formula	anomalous hall conductivity (lab-measured) [S/cm]
Fe3Sn (P63/mmc, in size, the intrinsic part, with the magnetisation in the basal plane, from 2 to 250 K, by scaling of the Hall conductivity, on a single crystal)	485